{"formula": "Ba5Ru2O10 (P63/mmc, 293 K)", "source": "lab-measured", "unit cell": "a = 5.958 Å, c = 18.045 Å, 16.32 Å³ per atom"}
{"formula": "C10H7NO2 (P-1, 193 K)", "source": "lab-measured", "unit cell": "10.24 Å³ per atom"}
{"formula": "Al2Pt (Fm-3m, powder, anti-CaF2 type)", "source": "lab-measured", "unit cell": "a = 5.912 Å"}
{"formula": "Eu2Ni17 (P63/mmc)", "source": "lab-measured", "unit cell": "a = 8.35 Å, c = 8.06 Å, 12.81 Å³ per atom"}
{"formula": "C16H6S6 (C2/c, 160 K)", "source": "lab-measured", "unit cell": "a = 33.689 Å, b = 3.883 Å, c = 11.105 Å"}
{"formula": "HoIr2 (Fd-3m)", "source": "lab-measured", "unit cell": "a = 7.49 Å, 17.51 Å³ per atom"}
{"formula": "BaFe0.5Nb0.5O3 (Pm-3m, powder, cubic perovskite, disordered B site, 5 K)", "source": "lab-measured", "unit cell": "a = 4.047 Å"}
{"formula": "FeCr2S4 (Fd-3m, powder, cubic spinel, 300 K)", "source": "lab-measured", "unit cell": "a = 9.992 Å"}
{"formula": "LaNiGe (I41md)", "source": "lab-measured", "unit cell": "c = 14.403 Å"}
{"formula": "Cs2Sn3HgS8 (P212121, 293 K)", "source": "lab-measured", "unit cell": "a = 7.667 Å, b = 12.341 Å, c = 17.901 Å, 30.25 Å³ per atom"}
{"formula": "Ho2Ru0.96Al3.04 (P63/mmc)", "source": "lab-measured", "unit cell": "a = 5.474 Å, c = 8.757 Å"}
{"formula": "LiInMo2O8 (C2/c)", "source": "lab-measured", "unit cell": "11.33 Å³ per atom"}
{"formula": "NbSe2Br2 (C2/m, 293 K)", "source": "lab-measured", "unit cell": "a = 6.662 Å, b = 11.677 Å, c = 7.083 Å"}
{"formula": "C10H4F2 (P21/c, 180 K)", "source": "lab-measured", "unit cell": "a = 3.853 Å, b = 5.906 Å, c = 16.221 Å"}
{"formula": "ZnC6O3N4H4 (P21/c, 293 K)", "source": "lab-measured", "unit cell": "10.70 Å³ per atom"}
{"formula": "H4C5NClO (Fdd2, 100 K)", "source": "lab-measured", "unit cell": "a = 23.102 Å, b = 25.176 Å, c = 3.736 Å, 11.32 Å³ per atom"}
{"formula": "C3H7O5N (P21/c, 295 K)", "source": "lab-measured", "unit cell": "8.75 Å³ per atom"}
{"formula": "NiAs (P63/mmc, powder, hexagonal NiAs-type, 300 K)", "source": "lab-measured", "unit cell": "a = 3.618 Å, c = 5.033 Å"}
{"formula": "YVO3 (P21/c, powder, monoclinic distorted perovskite, G-type orbital order, P21/a setting, 140 K)", "source": "lab-measured", "unit cell": "a = 5.616 Å, b = 5.274 Å, c = 7.542 Å"}
{"formula": "SrCaSiO4 (Pna21)", "source": "lab-measured", "unit cell": "a = 20.871 Å, b = 9.496 Å, c = 5.6 Å, 13.21 Å³ per atom"}
{"formula": "Mg2B2O5 (P-1)", "source": "lab-measured", "unit cell": "a = 6.187 Å, b = 9.219 Å, c = 3.119 Å"}
{"formula": "Sr7GeN6 (Pbcn, 293 K)", "source": "lab-measured", "unit cell": "a = 11.526 Å, b = 6.587 Å, c = 13.836 Å, 18.76 Å³ per atom"}
{"formula": "VNbTaTiRe (Im-3m)", "source": "lab-measured", "unit cell": "a = 3.187 Å"}
{"formula": "MgNi3C0.906 (Pm-3m, 295 K)", "source": "lab-measured", "unit cell": "a = 3.8 Å"}
{"formula": "AsS (P21/c, 293 K)", "source": "lab-measured", "unit cell": "24.91 Å³ per atom"}
{"formula": "Li2HfF6 (P-31m, 293 K)", "source": "lab-measured", "unit cell": "a = 4.975 Å, c = 4.645 Å, 11.06 Å³ per atom"}
{"formula": "EuVO4 (I41/amd, powder)", "source": "lab-measured", "unit cell": "c = 6.356 Å"}
{"formula": "Ce0.902Hf0.098O2 (Fm-3m)", "source": "lab-measured", "unit cell": "a = 5.384 Å"}
{"formula": "Ca2.3Ni11.7As7 (P-6)", "source": "lab-measured", "unit cell": "a = 9.404 Å"}
{"formula": "HgWO4 (C2/c, powder)", "source": "lab-measured", "unit cell": "a = 11.361 Å, b = 6.013 Å, c = 5.148 Å"}
{"formula": "K4UC3O11 (C2/c)", "source": "lab-measured", "unit cell": "15.09 Å³ per atom"}
{"formula": "ScCuCa0.03O2 (R-3m)", "source": "lab-measured", "unit cell": "a = 3.223 Å, c = 17.114 Å"}